The valence and conduction bands of RbH are separated by about 4.91 eV. C16H22Br6F2N2Sn and C8H6Cl2N2 have band gaps of 2.58 and 3.8 eV, respectively. Another example is H2, with a band gap of 15.0 eV. BaTeH2(OF2)2 has a 5.9 eV band gap. For H2O, the band gap is around 7.4 eV.